It takes 1.28 eV to lift an electron across the bandgap of Ba2FeBiS5.

The bandgap of Fe2SiS4 is about 1.54 eV.

For FeS, the bandgap is about 0.1 eV.

Another example is FePS, with a bandgap of around 0.25 eV.

The bandgap of FeSi (0.06 eV) is narrower than that of Al2(FeSi)3 (0.18 eV).